With a band gap of approximately 1.8 eV, BTON is a semiconductor. How wide is the band gap in Sr(ZnN)2? It's 1.6 eV. BaZrN2 has a band gap of about 1.97 eV. For trihafnium tetranitride (Hf3N4), the band gap is around 1.8 eV. Sr3.00N0.97O0.050Bi1.060 (E_g = 0.89 eV) is a semiconductor. With a band gap of around 3.3 eV, lithium magnesium nitride (LiMgN) is a wide-gap material.